Values from experiment

[measured] ZrO2 (P42/nmc, powder): apparent surface enthalpy of tetragonal ZrO2 nanocrystals, averaged over their faces, per area found by nitrogen adsorption: value = 2.1 J/m2
[measured] CeO2 (Fm-3m, nanostructure): Surface enthalpy of CeO2, averaged over the faces that nanocrystals expose, from the heat released on coarsening: excess enthalpy per unit area relative to the bulk, positive meaning that the surface costs energy (uncertainty 0.2 J/m2): value = 1.2 J/m2
[measured] SiO2 (P3221, (10-10) face): Fracture surface energy of the {10-10} prism plane of alpha-quartz, per unit area of new surface, from tensile fracture in a water-free liquid at room temperature (positive = energy cost; uncertainty 1.0 J/m2; an upper bound on the thermodynamic surface energy): value = 3 J/m2